The forbidden gap of RuAsS is 1.2 eV.

CeRuSi3 is metallic, so its forbidden gap is 0 eV.